Table 7. Forbidden gap of some solids
Material	Eg (eV)
CuTaN₂	1.5
SbTa₃	0